Rubidium iodide (RbI) is characterized by a bandgap of 6.1 eV. The bandgap of lanthanum diiodide (LaI₂) is 0 eV, as it is metallic. CuTeI is known to have a bandgap of 1.4 eV. It takes 1.71 eV to lift an electron across the bandgap of Cs₂Sn₂IBr₅. HgI₂ (tetragonal) is a semiconductor with a bandgap of about 2.13 eV. Pb2.8SBr1.8I1.9 exhibits a bandgap of 2.29 eV. How wide is the bandgap in bismuth triiodide? It's 1.7 eV. How wide is the bandgap in Ag₃SI (β)? It's 1.11 eV. Bi₂BrIO₂ possesses a bandgap of 1.86 eV. With a bandgap of 1.47 eV, CsNiI₃ is a semiconductor.